Some typical values of the bandgap are 2.8 eV for BaIn2O4 and 2.02 eV for BaCu3InS4.